Consider Cu2SiS3, which has an energy gap of 2.56 eV.

Sr2SiS4 exhibits an energy gap of 4.35 eV.

Zinc silicon diphosphide (ZnSiP2) exhibits an energy gap of 2.1 eV.

For yttrium disilicide, the energy gap is zero.

It takes 3.04 eV to lift an electron across the energy gap of copper zinc silicon sulfide (Cu2ZnSiS4).

Al4SiC4's energy gap is 2.5 eV.